Values from experiment

- C2PtU2 (I4/mmm, down to 0.38 K, from heat capacity, susceptibility and resistivity, on a polycrystal): magnetic order (experimental) none
- CuV2O6 (P-1, of the Cu moments, at 7 K, by neutron diffraction and NMR, on a powder, for Cu): magnetic order (experimental) antiferromagnetic
- MnGe (P213, twisted into a helix with a pitch of 29 Å, at 10 K, by neutron diffraction, on a polycrystal): magnetic order (experimental) ferromagnetic
- TbCuSb2 (P4/nmm, collinear, with k = (1/2, 0, 0), at 1.4 K, by neutron diffraction, on a powder): magnetic order (experimental) antiferromagnetic
- DyAgSb2 (P4/nmm, by magnetic susceptibility, on a single crystal, at low temperature): magnetic order (experimental) antiferromagnetic
- HoCoO3 (Pnma, of the Ho moments, at 1.5 K, by neutron diffraction, on a polycrystal, for Ho): magnetic order (experimental) antiferromagnetic
- Fe3Sc2Si5 (P4/mnc): magnetic order (experimental) none
- Eu (Im-3m, in a helical pattern, down to 4 K, by neutron diffraction, on filings): magnetic order (experimental) antiferromagnetic
- Mn2BO4 (P21/c, monoclinic warwickite): magnetic order (experimental) antiferromagnetic
- Cu3Gd3Sb4 (I-43d, of the Gd moments, by magnetisation and susceptibility, for Gd): magnetic order (experimental) antiferromagnetic
- HoB2C2 (P4/mbm, with antiferroquadrupolar order, at low temperature): magnetic order (experimental) antiferromagnetic
- Gd2S3 (Pnma, by neutron diffraction, at low temperature): magnetic order (experimental) antiferromagnetic
- Cr2S3 (R-3, at low temperature): magnetic order (experimental) ferrimagnetic
- FeCo2Ge (Fm-3m, by SQUID magnetometry, on a polycrystalline film): magnetic order (experimental) ferromagnetic
- LaCu3Ru4O12 (Im-3, a Pauli paramagnet): magnetic order (experimental) none
- Y2Co7B3 (P6/mmm, at 4.2 K, by magnetic measurements): magnetic order (experimental) ferromagnetic